The band gap is 3.15 eV in Sr0.93La0.07TiO3, against 2.06 eV in Sr2FeNbO6.

SrCu2O2 is a wide-gap material with a band gap of 3.3 eV.

What is the band gap of SrCdGeS4? It is 2.6 eV.